Forbidden gap
- InBr: 2.13 eV
- Tl2InGaTe4: 0.88 eV
- InPt3: 0 eV
- Al0.9In1.1Se3: 2.3 eV
- Ce3PdIn11: 0 eV
- InSe: 1.25 eV
- HgIn2S4: 2.0 eV
- La3InO: 0 eV
- NaInSnS4: 2.4 eV
- Ga0.2In1.8Se3: 1.98 eV